TeO₂ exhibits a band gap of 3.8 eV. How wide is the band gap in LiNb₃O₈? It's 3.71 eV.